The valence and conduction bands of Rb₂Cd(SeO₃)₂ are separated by around 4.75 eV. What is the bandgap of InMo₃Se₃? It has none, as it is a metal. NaHfCuSe₃ is characterized by a bandgap of 1.3 eV. With a bandgap of about 2.2 eV, Cu₂ZnSiSe₄ is a semiconductor. MnCu₂GeSe₄ is a semiconductor with a bandgap of about 1.48 eV. With a bandgap of 2.08 eV, Cs₂Ga₂Se₅ is a semiconductor. Se0.5Te0.5 is a semiconductor whose bandgap is about 0.75 eV. Cu2.95SbSe4 possesses a bandgap of 0.29 eV. The accepted value for the bandgap of CdIn₂Se₄ (α) is approximately 1.51 eV. GeS0.63Se0.37 has a 1.42 eV bandgap.